It takes 6.1 eV to lift an electron across the band gap of strontium yttrium oxide (SrY2O4). The band gap of Y3Os4Ge13 is 0 eV, as it is metallic. Ir2Y has a band gap of 0 eV. It is a metal. Ru2YZn20 is a metal (E_g = 0 eV).